It takes 1.48 eV to lift an electron across the band gap of chromium(III) bromide (CrBr3).

Chromium(III) oxide chloride (CrOCl) is a semiconductor whose band gap is 2.8 eV.

It takes about 1.2 eV to lift an electron across the band gap of chromium triiodide.

With a band gap of about 3.29 eV, holmium orthochromite is a wide-gap material.

For elemental chromium (Cr), the band gap is zero.

It takes 2.63 eV to lift an electron across the band gap of barium chromate (BaCrO4).